LaTe₃ is metallic, so its bandgap is 0 eV. LaMo₆Se₈ is a metallic conductor, and has no bandgap. For LaPd₃, the bandgap is zero. With a bandgap of approximately 2.0 eV, LaTaON₂ is a semiconductor.